What is the band gap of ZrNi₂Sn? It has none, as it is a metal.

ZrIrSb is characterized by a band gap of approximately 1.9 eV.

Zr₃Sn has a band gap of 0 eV. It is a metal.

Barium zirconium sulfide (BaZrS₃) is a semiconductor whose band gap is 1.81 eV.